ReBe22 has no band gap: it is a metal. Be22W has a band gap of 0 eV. It is a metal. For BeO, the band gap is about 10.6 eV. For Cd0.97Be0.03Te, Eg = 1.61 eV.